Laboratory data

formula	unit cell (measured)
YCrO4 (I41/a, powder)	a = 5 Å, c = 11.259 Å
La0.7Bi0.3FeO3 (Pnma)	a = 5.571 Å, b = 7.859 Å, c = 5.552 Å
Sr2IrO4 (I41/acd, powder, single-layer Ruddlesden-Popper, tetragonal)	c = 25.8 Å
P2H11C3NO6 (P212121, 293 K)	a = 5.714 Å, b = 11.666 Å, c = 12.937 Å, 9.37 Å³ per atom
YBi2ClO4 (P4/mmm, powder)	a = 3.849 Å, c = 8.885 Å
C12H16N2NiO8 (C2/m, 123 K)	9.14 Å³ per atom
MgVFeO4 (Fd-3m, powder, 298 K)	a = 8.396 Å
RbSmS2 (R-3m)	a = 4.143 Å, c = 22.88 Å
U0.5Lu0.5O2 (Fm-3m)	a = 5.311 Å
Ba0.946Sr0.054TiO3 (P4mm, 295 K)	a = 3.994 Å, c = 4.027 Å
VRhO4 (P42/mnm)	c = 2.924 Å
CaH2 (Pnma, 150 K)	a = 5.97 Å, b = 3.602 Å, c = 6.834 Å, 12.25 Å³ per atom
PrSi2Ni2 (I4/mmm)	a = 4.043 Å, c = 9.619 Å, 15.72 Å³ per atom
Sr2NiAg2(SeO)2 (I4/mmm, powder)	a = 4.094 Å
Bi0.5Sb1.5Te3 (R-3m)	c = 30.513 Å
CeCo2P2 (I4/mmm)	a = 3.895 Å, c = 9.604 Å